Reported measurements

Experiment gives Cs2NbCl5O (Fm-3m) a unit cell of a = 10.24 Å.
Experiments find that SrCaTi2O6 (Pnma) has a unit cell of a = 5.47 Å, b = 7.73 Å, c = 5.47 Å.
Experiment gives La2InCuSe5 (Pnma, 295 K) a unit cell of a = 12.05 Å, b = 4.12 Å, c = 17.58 Å, 24.3 Å³ per atom.
Experiment gives VSe2 (P-3m1, film, 1 layer, 77 K) a unit cell of a = 3.4 Å.
Experiment gives Yb2CrFeO6 (Pnma, 300 K) a unit cell of a = 5.54 Å, b = 7.53 Å, c = 5.22 Å.
Experiment gives Bi2PdPt (P63/mmc, hexagonal NiAs type, Pd and Pt randomly sharing one site, 300 K) a unit cell of a = 4.29 Å, c = 5.57 Å.
Experiment gives V2P3O12 (P21/c) a unit cell of 12.2 Å³ per atom.
Experiment gives C10H7F2INO2 (P-1, 173 K) a unit cell of 12.4 Å³ per atom.